Experimental results

[measured] MoPt2 (Immm): Pt-on-Mo antisite fraction (share of the Mo 2a sites held by Pt; 0 in the ideal crystal) in Mo-rich MoPt2 with 64.2 at.% Pt, equilibrated at 1953 K; in the same sample Mo holds 0.095 of the Pt 4g sites: value = 0.115 fraction of Mo (2a) sites occupied by Pt